Band gap
- Bi2Ir2O7: 0 eV
- Ba0.5Sr0.5Nb2O6: 3.4 eV